Band gap
- Rb2TiCu2S4: 2.19 eV
- Ti0.9688V0.0312O2: 3.22 eV
- Y0.667Cu3Ti4O12: 1.8 eV
- TiGa3: 0 eV
- PrTi2Al20: 0 eV
- TiIrSb: 2.4 eV